Table 2. Band gap of some solids
Material	Eg (eV)
EuCu₅	0
EuAuIn	0
NdSF	2.6
LiYF₄	10.3
Sr₃Ti₂O₅F₄	3.51
LaFS0.81Se0.19	2.53